Band gap
- KSnAsS5: 2.11 eV
- K2Cu2Sn2Se6: 1.04 eV
- AgAlSnSe4: 1.85 eV
- Cu1.85Zn0.66Cd0.44SnS4.1: 1.41 eV